## BaTiO3 (Amm2, 404 K): Factor by which the low-frequency permittivity along [001] jumps up on going from tetragonal P4mm (2,200) to cubic Pm-3m (11,400) at the Curie point; cubic divided by tetragonal
Measured results
value: 5.2 ratio

## BaTiO3 (Amm2): Factor by which the permittivity along [001] jumps up on going from tetragonal P4mm (2,200) to cubic Pm-3m (16,000) at the Curie point; cubic divided by tetragonal, from Drougard and Young's 1954 data
Measured results
value: 7.3 ratio